La2IOs2 is metallic, so its band gap is 0 eV. Another example is Pb3.0SBr1.2I2.8, with a band gap of 2.26 eV.